Bi1.1Sb0.9Te2S
Bandgap: 0.36 eV

Bi2TeSe2
Bandgap: 0.25 eV

CuBi(PSe3)2
Bandgap: 1.2 eV

NaBi(WO4)2
Bandgap: 3.47 eV